CrPt3 (Pm-3m, in size, on films) was studied experimentally, and its anomalous hall conductivity equals 1750 S/cm.
As measured, Co3Sn2S2 (R-3m, in size, with the magnetisation along c, at 2 K, from Hall and longitudinal resistivities, on a single crystal) is found to have an anomalous hall conductivity of 1130 S/cm.
As measured, PrAlGe (I41md, roughly, in size, magnetised along c, from Hall and longitudinal resistivities, on a single crystal) is found to have an anomalous hall conductivity of 680 S/cm.
ZrMnP (Pnma, roughly, in size, the intrinsic part, by scaling of the Hall resistivity, on a single crystal) was studied experimentally, and its anomalous hall conductivity equals 900 S/cm.